Measured properties

Ni (Fm-3m): Magnetoelastic coupling coefficient B1 of bulk fcc Ni: the slope of the magnetic anisotropy energy density per unit normal strain along a cube axis, with E = B1 (a1^2 e11 + a2^2 e22 + a3^2 e33), a the direction cosines of the magnetisation and tensile strain positive. A positive value means that tension along a cube axis makes that axis magnetically harder. It is a general cubic coefficient, one of the two (with B2) that set the linear response to biaxial (110) strain, and was not measured on a (110)-strained sample | experimental | value 9.4 MJ/m3